Experimental results

Li2O2 (P63/mmc, powder): Activation energy of long-range charge transport in microcrystalline Li2O2, from the total dc conductivity on heating. Conduction is mainly ionic and presumed to go by lithium vacancies; the value is the migration enthalpy plus any enthalpy needed to form free vacancies | measured | value 0.88 eV
BiClO (P4/nmm, nanostructure, 295 K): Height above the valence band maximum of a deep defect level attributed to oxygen vacancies in BiOCl annealed in helium at 200 °C (apparent gap 3.16 eV), from 485 nm photoluminescence that fades after hotter anneals (vacancy concentration not measured) | measured | value 2.56 eV
GaS (P63/mmc, 3-layer polytype, film): Band gap of GaS in the rhombohedral R-3m phase (the value itself, not a shift), from the room-temperature photoluminescence peak and assigned as direct; the usual P63/mmc (2H) phase has an indirect gap, quoted as about 2.5 eV, and showed no emission | measured | value 2.55 eV
Cu2IBr (F-43m, 300 K): bowing parameter of the band-edge exciton energy with composition in zincblende CuBr(x)I(1-x) | measured | value 0.5 eV
SrO (Fm-3m): Approximate peak photon energy of the optical absorption band that the singly positive oxygen vacancy (F+ centre, one trapped electron) adds inside the band gap of SrO | measured | value 3.1 eV
InSe (R3m): Upper end of the range of band gaps, 1.23 to 1.42 eV, of In-rich GaxIn1-xSe crystals, in which Ga replaces In up to the miscibility limit x = 0.2; the gap widens with Ga (the gap itself, not a shift) | measured | value 1.42 eV
InP (F-43m, film): Highest energy reached by the band-to-band photoluminescence peak of Se-doped InP as the electron concentration is raised from 1e18 to 1e20 cm-3 (peak energy itself, not a shift; measured at 300 and 77 K). The peak moves up with doping, sharply beyond 4e19 cm-3, as conduction-band filling outweighs gap shrinkage | measured | value 1.7 eV
LiCSN (Pnma, polycrystal): Dilute-limit formation enthalpy of one Schottky pair (a Li vacancy plus a vacancy of the whole SCN anion) in anhydrous LiSCN, from a cube-root-law fit to conductivity measured up to 261 °C with a constant defect interaction; positive means energy is needed to form the pair | measured | value 0.6 eV
CaMoO4 (I41/a): Band gap of scheelite CaMoO4 under a pressure of 13.9 GPa, down from 4.50(5) eV at ambient pressure (uncertainty 0.05 eV) | measured | value 4.42 eV
LiZnPS4 (I-4, powder): Activation energy (positive barrier, about this value) for total Li-ion conduction, grain boundaries included, in LiZnPS4 heavily loaded with Li interstitials that are compensated by Li on Zn sites: nominal Li1+2xZn1-xPS4 with x = 0.75. It is a transport barrier at high defect content, not the formation energy of an isolated interstitial | measured | value 0.33 eV
CdSe (P63mc, film): Room-temperature direct band gap of CdSe in the zinc-blende phase instead of wurtzite (absolute value, +/- 0.02 eV) | measured | value 1.69 eV
BeO (P63mc, 300 K): Peak photon energy of the lower of two absorption bands of an electron trapped at Zn on a Be site (Zn+ centre) in BeO with 350 ppm Zn, polarised perpendicular to c, at 300 K | measured | value 2.3 eV
SnO2 (P42/mnm, film): Bowing parameter b of the dipole-allowed direct gap (not the forbidden fundamental gap) of rutile Sn1-xGexO2 against Ge fraction x, for light polarised perpendicular to c; the onset shifts to higher energy with Ge, and by the usual convention positive b means a gap b x(1-x) below the linear interpolation | measured | value 0.7 eV
Te2Mo (P63/mmc): Splitting between the two highest valence bands at K (upper minus lower, from spin-orbit and interlayer coupling) in bulk-like 2H-MoTe2 of more than 10 layers | measured | value 0.252 eV
GaN (P63mc, film, 77 K): Near-band-edge photoluminescence peak at 77 K of Si-doped GaN with 2.9e20 electrons per cm3, up from 3.50 eV at 4.2e19 cm-3. The emission comes from a filled conduction band, so it is not the fundamental gap | measured | value 3.53 eV
SiC (P63mc, 4-layer polytype): lowest indirect exciton gap of the 4H polytype of SiC, with 50% hexagonal stacking | measured | value 3.265 eV
SrTiO3 (Pm-3m, film): Binding energy of the occupied in-gap Ir4+ 5d level in SrTiO3 with 5% Ir on the Ti site (not the Sr site): photoemission peak position below the Fermi level (Au reference), positive meaning deeper | measured | value 2.24 eV
Si (Fd-3m): Optical ionisation energy of the neutral Te donor in silicon: depth of the (0/+) level below the conduction-band minimum, at up to 7e16 Te per cm3 (positive = below the band edge) | measured | value 0.1988 eV
ZnO (P63mc, film): Energy of the localized level of S replacing O in ZnO, measured upward from the ZnO valence-band maximum, in O-rich ZnO1-xSx | measured | value 0.3 eV
CsPb2Cl5 (I4/mcm): Band gap (absorption edge) under a hydrostatic pressure of 3.78 GPa; it is lower than the 4.269 eV of the same crystal at atmospheric pressure | measured | value 4.227 eV
K (Im-3m): Migration energy of one vacancy in bcc potassium (positive: barrier for a jump to a neighbouring site) | measured | value 0.038 eV
GaN (P63mc, film): Burstein-Moss shift of the optical edge of GaN with about 1e20 cm-3 Ge relative to undoped GaN (positive: to higher energy), fitted as a rigid shift of the refractive-index spectrum to reflectometry data; ellipsometry on the same layer gave 0.059 eV | measured | value 0.128 eV
AlSb (F-43m): Bowing parameter b of the direct band gap of Al(1-x)In(x)Sb, from layers with In fraction x = 0.48 to 1; positive means the gap lies b·x(1-x) below the straight line between AlSb and InSb | measured | value 0.32 eV
Si (Fd-3m): Activation energy for a dilute, neutral substitutional N atom in silicon to jump between equivalent <111> off-centre (C3v) positions (uncertainty 0.02 eV) | measured | value 0.11 eV
BaZrO3 (Pm-3m): Arrhenius activation energy (positive barrier) of the main dielectric relaxation in BaZrO3 with 60% of Zr replaced by Ti, assigned to local hopping of off-centre Ti4+ ions; pure BaZrO3 shows no such relaxation | measured | value 0.167 eV
AlGaAs2 (F-43m): Thermal barrier for recapture of a free conduction electron by the Te DX centre in Te-doped AlxGa1-xAs (positive; tabulated for the alloy with no Al fraction stated) | measured | value 0.18 eV
CdSe (F-43m, polycrystal): Band-gap bowing parameter b of CdSe1-xTex, in Eg = (1-x)Eg(CdSe) + x Eg(CdTe) - b x(1-x), so positive means a gap below the linear interpolation; fitted to zinc-blende layers with Te fraction x = 0.5 to 1 and a literature gap for pure CdSe | measured | value 0.78 eV
ZrS2 (P-3m1, 1T, 300 K): XL transition (tentatively L point), bowing in the variable x/2 | measured | value 0.36 eV
Cu2O (Pn-3m, 6 K): Volume deformation potential dEg/dlnV of the band gap of Cu2O, from the gap's measured shift under hydrostatic pressure up to 8.5 GPa at 6 K; negative means the gap widens as the volume shrinks | measured | value -1.38 eV
GaSe (P-6m2, film, 8 layers): Depth below the conduction-band minimum (positive = into the gap) of the donor level assigned to Si on a Ga site, in 8-layer GaSe with about 1e20 Si per cm3 (about 0.5% of Ga); approximate average of three capacitance techniques | measured | value 0.25 eV
LaB6 (Pm-3m, (111) face): Work function of the (111) face of a thick LaB6 single crystal, from the Richardson plot of a hot thermionic cathode (not a room-temperature value) | measured | value 3.4 eV
SrTiO3 (Pm-3m): Activation energy for diffusion of K in undoped single-crystal SrTiO3 by the pathway assigned to interstitial K (Arrhenius barrier for K transport, positive; not a substitution energy; K introduced from the surface by a low-energy ion beam) | measured | value 1.23 eV